Table 7. Band gap of some solids
Material	E_g (eV)
ZnDy2S4	3.1
zirconium trisulfide (ZrS3)	2.1
discandium trisulfide (Sc2S3)	2.8
K2Hg3Ge2S8	2.7
Ag2CdSiS4	2.56
Rb2Sn2S8	2.16